PbBiO2Cl is a semiconductor. Its gap is 2.55 eV.

Pb has a gap of 0 eV. It is a metal.

Consider Pb0.975Na0.025Se0.5S0.25Te0.25, which has a gap of about 0.28 eV.

Au2Pb has no gap: it is a metal.